| Compound | $E_g$ (eV) |
|---|---|
| Pb4(BO3)2SO4 | 3.65 |
| Zn3Pb3TeV2O14 | 3.68 |
| Pb3Nb2O8 | 2.72 |
| SrPbO3 | 1.76 |